Li4Pr3Ge4 (Immm, 200 K) by measurement -> unit cell a = 4.442 Å, b = 6.844 Å, c = 14.737 Å, 20.36 Å³ per atom
K3Zr4Ag2F23 (P21/c) by measurement -> unit cell 13.86 Å³ per atom
Tm2SiO5 (P21/c) by measurement -> unit cell a = 9.002 Å, b = 6.787 Å, c = 6.627 Å
PbFe2(P2O7)2 (P-1, 298 K) by measurement -> unit cell a = 4.785 Å, b = 7.097 Å, c = 7.851 Å